Table 2. Band gap of some solids
Material	$E_g$ (eV)
NiHf2	0
TmNiSb	0.26